LuIn3 is a metal, with no gap. NaIn5S8 is characterized by a gap of approximately 2.4 eV. How wide is the gap in CuIn3Se5? It's 1.21 eV. It takes around 0.26 eV to lift an electron across the gap of EuIr4In2Ge4.